In2Mo6Te6 is metallic, so its band gap is 0 eV. For yttrium indium oxide (YInO3), the band gap is approximately 3.8 eV. Going from CsInSnS4 to neodymium indium oxide, the band gap rises from 2.92 eV to 4.13 eV. Li2In2GeSe6 has a band gap of 2.3 eV. How wide is the band gap in Zn3In2S6? It's approximately 2.81 eV. Ba2GdInSe5's band gap is approximately 2.24 eV. E_g(In2FeS3.6Se0.4) = 1.33 eV. With a band gap of 2.8 eV, indium oxide is a semiconductor. The conduction band of InI3 (P21/c) lies 2.71 eV above its valence band.